Cd0.45Mg0.55Se possesses a bandgap of around 2.82 eV.

How wide is the bandgap in cesium magnesium triiodide? It's approximately 4.8 eV.

Eu(MgBi)2 is characterized by a bandgap of about 0.3 eV.

What is the bandgap of Mg10Ir19B16? It has none, as it is a metal.

The bandgap of Mg(ScS2)2 (3.0 eV) is narrower than that of MgSn(OH)6 (4.09 eV).